Measured properties

| composition | value [K], experimental |
|---|---|
| SnPSe3 (P21/c): Ferroelectric Curie temperature (paraelectric P21/c to polar phase on cooling) of SnPSe3 with 72% of the Se replaced by S, the Lifshitz-point composition; it rises with S content | 281.31 |
| Na2Mn3Cl8 (R-3m, powder): Third-neighbour Mn-Mn exchange J3a in the kagome plane (along the nearest-neighbour bond, at twice its length), fitted to measured data; H = -sum over pairs (each once) of J Si.Sj plus a fixed dipolar term, spin length sqrt(S(S+1)) with S = 5/2, negative is antiferromagnetic | -0.28 |